Eg(Tl₃AsS₄) = 1.8 eV.

AgTlS₂ exhibits a band gap of around 1.1 eV.

Tl₄PbSe₃ possesses a band gap of 0.34 eV.

What is the band gap of Tl₂SnS₃? It is approximately 1.44 eV.